Experiment gives Ce0.157Co4Sb11Sn (Im-3, filled skutterudite, 298 K) a unit cell of a = 9.049 Å.
Experiment gives CaCu1.7As2 (I4/mmm, 295 K) a unit cell of a = 4.115 Å, c = 10.191 Å.
Experiment gives MgTi2MnO6 (R-3) a unit cell of a = 5.101 Å, c = 14.091 Å.
Experiment gives PuTe2O6 (P21/c) a unit cell of 14.92 Å³ per atom.
Experiments find that TaSbRu (F-43m) has a unit cell of a = 6.135 Å.
Experiment gives CsSnBr3 (P4/mbm, powder, 270 K) a unit cell of a = 8.179 Å, c = 5.819 Å.
Experiments find that Bi4Te3 (R-3m, powder) has a unit cell of a = 4.447 Å.
Experiments find that K3GeTe3 (C2/c) has a unit cell of 37.66 Å³ per atom.
Experiment gives Fe2.91Si0.09O4 (Fd-3m) a unit cell of a = 8.392 Å.
Experiments find that CaBi2 (Cmcm, powder, ZrSi2-type orthorhombic, Cmcm setting, 273 K) has a unit cell of a = 4.721 Å, c = 4.619 Å.
Experiments find that CeCuZnAs2 (P-3m1) has a unit cell of a = 4.188 Å, c = 6.854 Å.
Experiments find that Cu2H12C5Br3N (P-1, 173 K) has a unit cell of 11.74 Å³ per atom.
Experiment gives FeP2NO7 (P21/c, 298 K) a unit cell of 13.60 Å³ per atom.
Experiment gives YAlSi (Cmcm) a unit cell of a = 3.995 Å, b = 10.298 Å, c = 5.708 Å, 19.57 Å³ per atom.
Experiments find that Cu0.635Ga0.62Ge0.375S2 (I-42d) has a unit cell of a = 5.319 Å, c = 10.189 Å.
Experiment gives Cs2NaLuCl6 (Fm-3m, powder) a unit cell of a = 10.655 Å.
Experiment gives GeSb4Te4 (P-3m1, 293 K) a unit cell of a = 4.247 Å, c = 17.483 Å.
Experiment gives Co2CrGa (Fm-3m) a unit cell of a = 5.805 Å.
Experiment gives Al0.097Ga0.903As (F-43m, 293 K) a unit cell of a = 5.654 Å.
Experiments find that BaNi2As2 (I4/mmm, 250 K) has a unit cell of a = 4.144 Å, c = 11.656 Å.
Experiment gives ZnPH4C2N3O4 (Pca21, 296 K) a unit cell of a = 8.547 Å, b = 8.434 Å, c = 8.967 Å, 10.77 Å³ per atom.
Experiments find that BaTi0.65Zr0.35O3 (Pm-3m, cubic perovskite, 300 K) has a unit cell of a = 4.072 Å.
Experiment gives H7C3N3O8 (P21/c, 113 K) a unit cell of 8.63 Å³ per atom.
Experiment gives AsS (C2/c) a unit cell of 25.07 Å³ per atom.
Experiments find that Y4Be33Pt16 (I-43d, 295 K) has a unit cell of a = 13.485 Å, 11.57 Å³ per atom.
Experiment gives Na3Ni2BiO6 (C2/m) a unit cell of a = 5.4 Å, b = 9.352 Å, c = 5.68 Å.
Experiments find that V3Sb (Pm-3n) has a unit cell of a = 4.9 Å, 14.71 Å³ per atom.
Experiment gives Fe2.84Al0.08O4 (Fd-3m) a unit cell of a = 8.391 Å.
Experiment gives Y2Co12P7 (P-6, powder) a unit cell of a = 9.055 Å.
Experiments find that Cu2Zn0.8Mg0.2SnS4 (I-4, film) has a unit cell of a = 5.425 Å, c = 10.868 Å.
Experiments find that Ta2CrO6 (P21/c) has a unit cell of 11.64 Å³ per atom.
Experiment gives CdO (Fm-3m, film) a unit cell of a = 4.689 Å.